The forbidden gap of UB2C is 0 eV, as it is metallic. Fe5SiB2 has a forbidden gap of 0 eV. It is a metal. Chromium diboride has a forbidden gap of 0 eV. It is a metal. The forbidden gap of UIr3B2 is 0 eV, as it is metallic. The forbidden gap of calcium boride (1.0 eV) is narrower than that of KZn2BO3Br2 (5.93 eV). The accepted value for the forbidden gap of CH6BF4N3 is 6.42 eV. How wide is the forbidden gap in Pb2BO3Br? It's approximately 3.33 eV. Yttrium diboride is a metal, with no forbidden gap. How wide is the forbidden gap in Ga4B2O9? It's 4.46 eV.